{"formula": "Rb7NbAs4 (Pmn21)", "source": "lab-measured", "band gap [eV]": 1.8}